Table 9. Band gap of some solids
Material	$E_g$ (eV)
Ag₂ZrF₂(SeO₃)₂	3.12
Y₃Si₅N₉O	4.0
Pu₂TeO₂	0.65
lanthanum oxyiodide (LaOI)	4.82
Y0.667Cu3Ti4O12	1.8
KCdCO₃F	5.11